Take the bandgap of SrY2S4 to be 3.1 eV. Another example is distrontium magnesium disilicate, with a bandgap of about 7.0 eV. Consider strontium metaplumbate, which has a bandgap of about 1.76 eV. The bandgap of SrZn2P2 is around 1.7 eV. SrPt2Sb2 is a metal (Eg = 0 eV). Strontium bismuth tantalum oxide (SrBi2Ta2O9) (Eg = 4.0 eV) is a wide-gap material.